Consider zinc iodate, which has a bandgap of around 3.9 eV. Take the bandgap of InGaZn9O12 to be around 3.02 eV. How wide is the bandgap in Ba3Zn6(TeO6)(Si2O7)2? It's 4.4 eV. The bandgap of CsZnLaTe3 (2.12 eV) is narrower than that of KZn2BO3Cl2 (6.39 eV). How wide is the bandgap in Ba2ZnTeO6? It's around 3.52 eV. Consider NaLiZnS2, which has a bandgap of approximately 3.41 eV. Zn2In2S5 is known to have a bandgap of 2.62 eV. CsZn0.25W1.75O6 is a wide-gap material. Its bandgap is about 3.5 eV. Consider Cd0.9432Zn0.0568Te, which has a bandgap of 1.55 eV.